Band gap
- TlGaS2: 2.45 eV
- Tl2GeSe3: 1.7 eV
- Tl2Te3: 0.7 eV
- Cs2AgTlBr6: 0.95 eV
- TlDyP2Se6: 2.03 eV
- Tl2Au4S3: 1.63 eV